composition	unit cell (measured)
DyCuSi (P6/mmm)	c = 3.709 Å
TiFe2Si (Fm-3m, film)	a = 5.72 Å